The accepted value for the band gap of iron ditelluride (FeTe2) is 0.92 eV. CsZnLaTe3 is a semiconductor whose band gap is 2.12 eV. K2Cd3Te4 possesses a band gap of about 2.26 eV. BaZn(TeO3)Cl2 is known to have a band gap of about 4.48 eV. Cd(InTe2)2 has a band gap of around 1.15 eV. Ag3AuTe2 has a 0.58 eV band gap.